Table 8. Band gap of some solids
Material	$E_g$ (eV)
Sn3Th	0
ZnSnP2 (chalcopyrite)	1.66
Pb2.2Sn0.8O4	2.5
CsSnCl1.5Br1.5	2.26
Cs2SnI2Cl2	2.62
Ni3Sn4	0
Li2CoSn3S8	1.36
Cs2SnBr4.25Cl1.75	3.33
Cs2SnI5.28Cl0.72	1.38
K2Sn2S8	2.16